Cs2PtI6 exhibits a band gap of about 1.3 eV. InPt3 is metallic, so its band gap is 0 eV. SrPtGe3 is metallic, so its band gap is 0 eV. CePtSi2 is a metal, with no band gap.